The accepted value for the band gap of Na₂In₂GeSe₆ is around 2.47 eV.

Na₂IrO₃ possesses a band gap of 0.42 eV.

CaMg1.42Zn0.58N2 is known to have a band gap of around 2.8 eV.

The band gap of MgSnN₂ is approximately 2.3 eV.